E_g(RbHgSbSe3) = 1.75 eV. With a bandgap of 2.37 eV, HgI is a semiconductor. HgIn2Se4 exhibits a bandgap of 1.45 eV. What is the bandgap of Hg2TeBr3? It is 2.03 eV.